Band gap
- Na2Ca2(CO3)3: 6.05 eV
- BeO: 10.6 eV
- C4H8N2O3: 4.95 eV
- Na2La2Ti3O10: 3.5 eV